Measured properties

compound & method & value [fraction of Mo (2a) sites occupied by Pt] \\
\hline
MoPt2 (Immm): Pt-on-Mo antisite fraction (share of the Mo 2a sites held by Pt; 0 in the ideal crystal) in Mo-rich MoPt2 with 63.87 at.% Pt, equilibrated at 1623 K; in the same sample Mo holds 0.065 of the Pt 4g sites & experiment & 0.0465 \\